Values from experiment

| composition | magnetic order, measured |
|---|---|
| ErNi2P2 (I4/mmm, of the Er moments, with k = (1/2, 0, 1/2), by neutron diffraction, on a powder, at low temperature, for Er) | antiferromagnetic |